Lu2S3 has a gap of 3.18 eV. Lu2SO2 is characterized by a gap of 4.48 eV. LuCo3B2 is a metal, with no gap. LuNi2B2C has no gap: it is a metal. LuB2Ru3 has no gap: it is a metal. LuOs3B2 is a metal, with no gap.